LaFe0.5Mo0.5O3 is a semiconductor with a band gap of 2.03 eV.

LaSe is a metallic conductor, and has no band gap.

LaIr₂Si₂ has no band gap: it is a metal.

The band gap in LaGaO₃ amounts to about 4.4 eV.